Sr2Ni0.6Zn0.4TeO6
Band gap: 3.8 eV

Rb1.56Ni0.78Ti7.22O16
Band gap: 2.45 eV